The band gap is 0 eV for CuZn, 2.69 eV for ZnBi12O20, 0.37 eV for CeZn3P3 and 2.12 eV for CsZnDyTe3.